Consider ZnSiAs2, which has a band gap of 1.7 eV. CsZnYSe3's band gap is 2.41 eV. What is the band gap of Cu0.7Zn0.3? It has none, as it is a metal. For YZn, the band gap is zero. Zn3GaInS6 (Eg = 3.26 eV) is a wide-gap material. Sr2Ni0.6Zn0.4TeO6 is a wide-gap material. Its band gap is around 3.8 eV. The valence and conduction bands of ZnGa6Pb5S15 are separated by around 2.32 eV. ZnF2 exhibits a band gap of 7.0 eV. ZnCN2's band gap is around 4.32 eV. The band gap of Cu2ZnSiTe4 is around 1.47 eV.